CeRh₂As₂ is a metal (Eg = 0 eV). CeYbS₃ is a semiconductor with a bandgap of around 1.3 eV. CeV₂BiO₈ (Eg = 1.69 eV) is a semiconductor. ZnCe₆Si₂S₁₄ has a bandgap of around 1.8 eV.